It takes around 1.7 eV to lift an electron across the forbidden gap of Ni2Mo3O8.

It takes approximately 1.8 eV to lift an electron across the forbidden gap of cobalt sesquioxide (Co2O3).